Hg3Mg5 is a metal, with no forbidden gap.

For HgMg, the forbidden gap is zero.

Cu2HgGeS4 is characterized by a forbidden gap of around 1.6 eV.

HgI2 (tetragonal) is a semiconductor whose forbidden gap is 2.13 eV.

The conduction band of HgIn2Se4 lies 1.45 eV above its valence band.

Hg2TeBr3 is known to have a forbidden gap of 2.03 eV.